Measured properties

| compound | elastic constant C22 [GPa], experimental |
|---|---|
| Al2SiO4.58F1.42H0.58 (Pnma) | 289.6 |
| Zn4Si2H4O10 (Imm2, orthorhombic hemimorphite) | 147 |
| CH4N2S (Pnma, 293 K) | 25.95 |
| NdGaO3 (Pnma, 77 K) | 259.6 |